Values from experiment

composition, source, unit cell
NaCuO (I4/mmm), experimental, "a = 8.87 Å, c = 4.67 Å"
BaCu3O4 (Cmmm), experimental, "a = 5.5 Å, b = 10.98 Å"